Take the band gap of CuInGeSe4 to be 1.26 eV. YFe2Ge2 has a band gap of 0 eV. It is a metal.